Laboratory data

| formula | Poisson's ratio, measured |
|---|---|
| Zn (P63/mmc) | 0.24 |
| UO2 (Fm-3m) | 0.32 |
| Cu2Ga0.07Ge0.93Se3 (Imm2, 295 K) | 0.24 |
| Ti3Zr2C3N2 (Fm-3m) | 0.2 |
| SiO2 (P43212) | -0.16 |
| Cd (P63/mmc) | 0.31 |
| KF (Fm-3m) | 0.28 |
| Nd (P63/mmc, polycrystal, 295 K) | 0.28 |